Holmium orthoniobate is a wide-gap material with a bandgap of 4.93 eV. Nb2CCl2 has no bandgap: it is a metal. The bandgap of Ti2Nb is 0 eV, as it is metallic. The bandgap of NbBe2 is 0 eV, as it is metallic. Niobium indium carbide is a metal, with no bandgap. With a bandgap of approximately 1.12 eV, triniobium octachloride (Nb3Cl8) is a semiconductor.